K4Hf3Se14 is a semiconductor with a band gap of around 2.02 eV.

KHgAs (E_g = 0.14 eV) is a narrow-gap material.

The conduction band of K2Ag2SnSe4 lies 1.8 eV above its valence band.

Bi2K is a metal, with no band gap.

KAgCdS2 and K2Ce(PO4)2 have band gaps of 1.92 and 2.46 eV, respectively.